Bandgap
- Sr3Sc2Ag2Se2O5: 2.4 eV
- SrPd2Ge2: 0 eV